USn3 is a metal ($E_g$ = 0 eV). $E_g$(PbSnS2) = 1.05 eV. La3Ir4Sn13 is a metal, with no forbidden gap. For copper manganese tin sulfide (Cu2MnSnS4), $E_g$ = 1.59 eV. SnS1.76Se0.24 is a semiconductor. Its forbidden gap is about 1.95 eV. It takes approximately 2.07 eV to lift an electron across the forbidden gap of RbSnAsS5. What is the forbidden gap of SrSnP? It has none, as it is a metal. Take the forbidden gap of Tl2Sn2S5 to be 1.17 eV. Sn4Ir is a metallic conductor, and has no forbidden gap. AgAlSnSe4 is a semiconductor with a forbidden gap of 1.85 eV.